Q: What unit cell has been measured for C13H16Ru (P212121, 150 K)?
A: a = 7.83 Å, b = 11.043 Å, c = 12.354 Å, 8.90 Å³ per atom.

Q: What unit cell has been measured for CaS (Fm-3m)?
A: a = 5.69 Å, 23.03 Å³ per atom.

Q: What unit cell has been measured for YMnO3 (P63cm, powder, hexagonal ferroelectric, 300 K)?
A: a = 6.157 Å, c = 11.418 Å.

Q: What unit cell has been measured for RbSeCN (Pnma)?
A: a = 7.924 Å, b = 6.068 Å, c = 8.099 Å.

Task: give the experimental result for C5H5N (P-1, 293 K).
Answer: unit cell 9.86 Å³ per atom

Task: give the experimental result for BiF3 (Pnma, powder).
Answer: unit cell a = 6.56 Å, b = 7.017 Å, c = 4.845 Å

Q: What unit cell has been measured for ZnCr2O4 (Fd-3m, powder, cubic spinel, 300 K)?
A: a = 8.317 Å.

Task: give the experimental result for Bi2S3 (Pnma, powder).
Answer: unit cell c = 11.15 Å